FeGa₅U is a metal, with no band gap. The conduction band of Er₃GaS₆ lies 3.08 eV above its valence band. CuGaS₂ is known to have a band gap of 2.43 eV. Co₂FeGa is a metallic conductor, and has no band gap.